For Sr2Ta2O7, the band gap is 4.6 eV. SrBi2O6 and Ca4Bi6O13 have band gaps of 1.93 and 2.82 eV, respectively. Gd2Ti2S2O5 is characterized by a band gap of 1.88 eV. The band gap of RbSc(SeO3)2 (4.9 eV) is narrower than that of RbCdCO3F (5.35 eV).